Laboratory data

[experimental] Pr (P63/mmc, 295 K): elastic constant C44 = 13.6 GPa